For cadmium iodide (CdI2), the bandgap is 3.5 eV.

Take the bandgap of (NH4)2PtI6 to be about 1.36 eV.

AgI (wurtzite) possesses a bandgap of 3.0 eV.

Arsenous iodide is known to have a bandgap of approximately 2.08 eV.

For potassium hexaiodoplatinate(IV), the bandgap is around 1.36 eV.

The bandgap of Cs3ZnI5 is around 4.33 eV.

For cobalt(II) iodate, the bandgap is 3.7 eV.

RbPb2Br4I has a bandgap of about 2.94 eV.

For Cs2TiI2Br4, the bandgap is 1.38 eV.

Lanthanum(III) iodide has a bandgap of 3.3 eV.